Measured properties

Si (Fd-3m, 295 K): piezoresistance coefficient π11 (relative change of the resistivity along [100] per unit of tensile stress along [100]; positive means that it rises) of lightly doped n-type silicon, at room temperature | experimental | value -102.2 × 10⁻¹¹ per Pa